Reported measurements

Researchers measured Sr2VO2.99H1.01 (Immm, 300 K) and found that its unit cell is b = 3.888 Å, c = 12.784 Å.

When Fe2MoB4 (Immm, 293 K) is measured, the unit cell is a = 2.987 Å, b = 3.097 Å, c = 12.75 Å.